compound & method & value [fraction of c] \\
\hline
TiSe2 (P-3m1, 100 K): Average height of the Se plane above the metal plane (fractional coordinate z of the 2d site, not a change) in 1T-TiSe2 with 19% of the Ti replaced by Nb, at 100 K, where c = 6.0443 A & experiment & 0.2581 \\